Ca3Ir4Ge13 is a metallic conductor, and has no band gap.

Pb0.6Ge0.4Se is a narrow-gap material. Its band gap is about 0.4 eV.

Co2MnGe is a metallic conductor, and has no band gap.

Cs4GeP4S12 is characterized by a band gap of 3.1 eV.

For germanium selenide (GeSe), $E_g$ = 1.16 eV.

What is the band gap of Si0.046Ge0.945Sn0.009? It is 0.7 eV.

Take the band gap of Cu0.635Ga0.62Ge0.375S2 to be 2.29 eV.

YGeAu has no band gap: it is a metal.

What is the band gap of Ag2CdGeS4? It is 2.32 eV.

Consider K2Hg3Ge2S8, which has a band gap of around 2.7 eV.